Forbidden gap
- K3Ta2AsS11: 2.21 eV
- FeTa3S6: 0 eV
- LiNb0.25Ta0.75O3: 4.18 eV
- SnTa3: 0 eV
- NiTa2: 0 eV
- Ta4AlC3: 0 eV